Laboratory data

CrCl3 (P3212, film, 5 layers): Néel temperature (approximate) of a five-layer CrCl3 sheet: in-plane ferromagnetic layers coupled antiferromagnetically by measurement -> value 18 K